Zn3Ta2O8 and Ba2B5O9Cl have band gaps of 4.5 and 6.56 eV, respectively. Calcium ferrite's band gap is 1.9 eV. The band gap of Sr2Cu(ClO)2 (2.0 eV) is narrower than that of lanthanum chromite (3.21 eV). GeO2 (rutile) is known to have a band gap of 4.68 eV.